Values from experiment

## CoFe2O4 (Fd-3m, powder)
Measured results
unit cell: a = 8.371 Å

## C6H4BClO2 (C2/c, 120 K)
Measured results
unit cell: a = 10.558 Å, b = 9.818 Å, c = 7.137 Å